Cr2B is a metal ($E_g$ = 0 eV).

What is the band gap of CeCo12B6? It has none, as it is a metal.

LuB2Ru3 is a metal ($E_g$ = 0 eV).

Take the band gap of LaBS3 to be around 3.18 eV.

Ba2Pt9B6 is a metal, with no band gap.

The band gap in BPS4 amounts to 3.3 eV.